Band gap
- PrNi5: 0 eV
- PrMnO3: 1.0 eV
- Pr2Rh3Ge5: 0 eV
- PrSi2: 0 eV
- Pr2TeO2: 2.6 eV
- Pr2TeO6: 3.7 eV